The valence and conduction bands of BiCuTeO are separated by around 0.4 eV. Consider BaBiSe3, which has a bandgap of 0.9 eV. Consider Bi2ClIO2, which has a bandgap of about 1.86 eV. The bandgap is 1.72 eV in AgBiI4, against 0.4 eV in LiMgBi. Na3BiO4 ($E_g$ = 2.61 eV) is a semiconductor. BiTaO4 has a 2.7 eV bandgap. What is the bandgap of BiLi? It has none, as it is a metal. LiBi4Nb3O14 has a 3.0 eV bandgap. The conduction band of BiO2 lies approximately 2.0 eV above its valence band.